Consider Li2HgGeSe4, which has a band gap of 2.27 eV.

The valence and conduction bands of Cd4GeSe6 are separated by approximately 1.77 eV.

Cu1.97Zn0.98Ge0.09Si0.93Se4 possesses a band gap of around 2.04 eV.

CdIn2Se4 (α) has a band gap of 1.51 eV.

RbPbPSe4 exhibits a band gap of 2.07 eV.

It takes 0.65 eV to lift an electron across the band gap of PdSSe.

What is the band gap of Ga0.997B0.003Se? It is 1.96 eV.

For Bi2Te2.1Se0.9, $E_g$ = 0.33 eV.

The band gap of Nb3Se4 is 0 eV, as it is metallic.

Another example is AgTlSe2, with a band gap of around 0.72 eV.